Table 5. Band gap of some solids
Material	Eg (eV)
SrEr2S4	3.54
AgMo6S8	0
Li2TeS3	1.95
Sr2SnS5	2.38
In8S2.82Te12.18	1.12
HfS1.81Te0.19	0.88